It takes 3.68 eV to lift an electron across the band gap of Lu0.5Er0.5VO4.

Lu₃Al₅O₁₂ is an insulator whose band gap is 7.0 eV.

For LuIn₃, the band gap is zero.

Lu is metallic, so its band gap is 0 eV.

AgLu is a metal, with no band gap.

Lu0.5Nd0.5VO4 (Eg = 3.65 eV) is a wide-gap material.